| Compound | Eg (eV) |
|---|---|
| SnMo6S6Se2 | 0 |
| CuBi(PSe3)2 | 1.2 |